Cu₂PHO₅ is a wide-gap material with a band gap of 3.2 eV. Take the band gap of CuNbN₂ to be 1.3 eV.